How wide is the gap in Ba3Sc2Cu2S2O5? It's 3.27 eV.

Consider BaCu2S2, which has a gap of 2.3 eV.

Ba3In2Cu2Se2O5 is characterized by a gap of about 1.32 eV.

Ba2B5O9Cl is known to have a gap of 6.56 eV.

The gap of BaCdGeSe4 is 1.77 eV.

Consider Ba2BiInSe5, which has a gap of 1.4 eV.